AgHgPS₄
Bandgap: 2.63 eV

Cd₂Hg₂Br₂S₂
Bandgap: 2.41 eV

Cu₂HgGeS₄
Bandgap: 1.6 eV

ZnHg₃S₂Cl₄
Bandgap: 2.65 eV